Thorium dicarbide (ThC₂) is metallic, so its gap is 0 eV.

For Ge₁₂Pt₄Th, the gap is zero.